AgMo6S8
Bandgap: 0 eV

MoBe12
Bandgap: 0 eV

molybdic anhydride
Bandgap: 3.0 eV

Ti0.625Mo0.375
Bandgap: 0 eV

Mo3Ru
Bandgap: 0 eV

Y2Mo4O15
Bandgap: 3.5 eV